For MgY₂S₄, $E_g$ = 2.38 eV.

Sr₂MgWO₆ is a wide-gap material whose forbidden gap is about 3.6 eV.

Take the forbidden gap of CaMgZnN₂ to be approximately 2.45 eV.

MgBr₂ has a forbidden gap of about 8.2 eV.

Mg₂CoH₅ possesses a forbidden gap of about 2.0 eV.

The accepted value for the forbidden gap of CsMgI₃ is 4.8 eV.